The valence and conduction bands of K2La2Ti3O10 are separated by around 3.6 eV. It takes around 3.12 eV to lift an electron across the band gap of Sr0.97La0.03TiO3. Ti2Te2P is a metallic conductor, and has no band gap. Ti2S has a band gap of 0 eV. It is a metal. For PrTi2Al20, the band gap is zero. Ti4Ir2O is a metal (E_g = 0 eV). Titanium is a metallic conductor, and has no band gap. The accepted value for the band gap of TiSnO3 is 1.82 eV. Ti0.875V0.125O2 is characterized by a band gap of approximately 2.59 eV. Cs2Sn0.5Ti0.5Br6 (E_g = 1.82 eV) is a semiconductor.